Q: What unit cell has been measured for Li2TaNbO6 (R3c)?
A: a = 5.153 Å, c = 13.808 Å.

Task: give the experimental result for BN (F-43m, zinc blende, 295 K).
Answer: unit cell a = 3.615 Å

Q: What unit cell has been measured for Zn0.995Pd0.005O (P63mc, nanostructure)?
A: a = 3.259 Å, c = 5.244 Å.

Task: give the experimental result for V3Pt (Pm-3m).
Answer: unit cell a = 3.918 Å, 15.04 Å³ per atom